Table 9. Energy gap of some solids
Material	$E_g$ (eV)
Cs₂HgSn₃Se₈	1.96
CuGaS1.5Se0.5	2.29
TlMo₆Se₈	0
Na0.2K0.8AsSe2	2.07
KBiSe₂ (alloy)	0.84
GeSe	1.16